Cu1.95Zn1.1Sn0.96Se4 has a 1.01 eV band gap.

Na2Zn2S3 is a wide-gap material. Its band gap is 3.6 eV.

E_g(ZnMn2O4) = 1.7 eV.

The band gap is 3.8 eV in Gd2TiZnO6, against 3.5 eV in InGaZnO4.

How wide is the band gap in ZnTm2S4? It's 3.6 eV.

Zn3(PS4)2's band gap is approximately 3.3 eV.

With a band gap of approximately 3.22 eV, ZnMoO4 is a wide-gap material.

The band gap in Sr2Ni0.8Zn0.2TeO6 amounts to about 3.76 eV.

The conduction band of ZnCr2Se4 lies around 1.28 eV above its valence band.